For CsSnBrCl₂, Eg = 2.42 eV.

Silver chloride is a wide-gap material with a band gap of around 3.2 eV.

Hg₂Cl₂ is known to have a band gap of 3.5 eV.

The band gap of Cs3Bi2Br4.48Cl4.52 is around 2.78 eV.